| Compound | Eg (eV) |
|---|---|
| UPt₂ | 0 |
| U₂SnRh₂ | 0 |
| USn₃ | 0 |
| UAl₃ | 0 |